Table 2. Gap of some solids
Material	E_g (eV)
Na₂Ca₂(CO₃)₃	6.05
KC₃	0